Laboratory data

formula, source, unit cell
Ba0.704Eu0.297Ti1.00O2.87 (Pm-3m), measured, a = 3.978 Å
"UAsS (P4/nmm, powder)", measured, "a = 3.877 Å, c = 8.162 Å"